RbLaTa2O7 exhibits a bandgap of 3.88 eV.

LaOs4As12 has a bandgap of 0 eV. It is a metal.

The conduction band of LaFS0.11Se0.89 lies 2.23 eV above its valence band.

LaPO4 possesses a bandgap of 8.7 eV.

It takes approximately 4.35 eV to lift an electron across the bandgap of LaNbO4.

LaORuP is a metal (E_g = 0 eV).

Kr has a bandgap of 11.61 eV.

The conduction band of KAgPSe3 lies 2.39 eV above its valence band.

Another example is K2EuGeSe5, with a bandgap of about 1.84 eV.

What is the bandgap of KPbBiSe3? It is about 0.58 eV.